The accepted value for the band gap of NaK3Sn3Se8 is approximately 2.2 eV.

What is the band gap of K7NbAs4? It is around 1.8 eV.

Hg3K is metallic, so its band gap is 0 eV.

KC6 is a metal, with no band gap.

How wide is the band gap in KHfCuS3? It's 1.7 eV.

KAl0.33Te1.67O6 exhibits a band gap of about 2.05 eV.